It takes 1.07 eV to lift an electron across the band gap of TiS3. Ho3GaS6 is a wide-gap material whose band gap is 3.03 eV. Ag1.5Cu1.5PS4 is characterized by a band gap of around 2.37 eV. Na0.75Cu0.25In5S8 is known to have a band gap of 1.85 eV. The band gap in Hf3Fe(CuS4)2 amounts to 0.22 eV. SnS1.7Se0.3 is a semiconductor. Its band gap is 1.87 eV.